| compound | unit cell, experimental |
|---|---|
| Tl2FeC5N6O (Cc) | 17.27 Å³ per atom |
| Sc0.92Ta1.08N1.96O0.04 (P63/mmc, film) | a = 3.015 Å, c = 10.471 Å |